RuSbTe
Energy gap: 0.5 eV

Ba3Ge2O4Te3
Energy gap: 2.08 eV

Te2Br
Energy gap: 0.6 eV

SnSe0.9Te0.1
Energy gap: 0.76 eV

Sr2CdTeO6
Energy gap: 3.8 eV

PtTe
Energy gap: 0 eV

Zn3Pb3TeV2O14
Energy gap: 3.68 eV

ThTeO
Energy gap: 1.45 eV

RhTeCl
Energy gap: 0.7 eV

CuTe2Cl
Energy gap: 1.2 eV